Task: give the experimental result for SiAs2 (Pbam).
Answer: unit cell a = 10.37 Å, b = 14.53 Å, c = 3.64 Å

Task: give the experimental result for EuCd2As2 (P-3m1, powder, trigonal CaAl2Si2-type).
Answer: unit cell a = 4.44 Å, c = 7.328 Å

Q: What unit cell has been measured for NdBO3 (P-1, 293 K)?
A: 12.10 Å³ per atom.

Q: What unit cell has been measured for SnSe2 (P-3m1)?
A: c = 6.09 Å.

Task: give the experimental result for MnAl (P4/mmm, powder).
Answer: unit cell a = 2.773 Å, c = 3.608 Å

Q: What unit cell has been measured for CuBi2O4 (P4/ncc, 30 K)?
A: a = 8.499 Å, c = 5.798 Å, 14.96 Å³ per atom.

Q: What unit cell has been measured for Cr3.0294Fe0.0306Si0.94 (Pm-3n)?
A: a = 4.556 Å.

Task: give the experimental result for NdZnPb (P63/mmc, powder).
Answer: unit cell a = 4.599 Å, c = 16.408 Å

Task: give the experimental result for LiCr0.1Mn1.9O4 (Fd-3m).
Answer: unit cell a = 8.228 Å

Q: What unit cell has been measured for Ce0.7La0.3CuGe (P63/mmc)?
A: a = 4.317 Å, c = 7.96 Å.

Q: What unit cell has been measured for LaI3 (Cmcm, powder)?
A: a = 4.37 Å.

Task: give the experimental result for BeF2 (R-3m).
Answer: unit cell a = 13.129 Å, c = 14.429 Å, 19.94 Å³ per atom

Q: What unit cell has been measured for GdPbAu (F-43m)?
A: a = 6.775 Å, 25.91 Å³ per atom.

Task: give the experimental result for CaCo1.86As2 (I4/mmm, 300 K).
Answer: unit cell a = 3.991 Å, c = 10.28 Å

Q: What unit cell has been measured for InH9C3 (P42/n, 100 K)?
A: a = 13.045 Å, c = 6.278 Å, 10.27 Å³ per atom.

Task: give the experimental result for Ce3ONSe2 (C2/m).
Answer: unit cell a = 24.805 Å, b = 4.069 Å, c = 9.528 Å